Ag2Ta4O11 is a wide-gap material with an energy gap of approximately 3.9 eV. Consider AgIO3, which has an energy gap of 3.4 eV. The energy gap of Cu0.2Ag0.8InTe2 is 0.93 eV. Rb2AgPS4 has a wider energy gap (2.6 eV) than LiAg3(RuO3)2 (0.1 eV). Ag0.5In0.5ZnS2 possesses an energy gap of 1.95 eV.